The band gap is 4.1 eV for CaTe and 1.12 eV for In8S2.82Te12.18.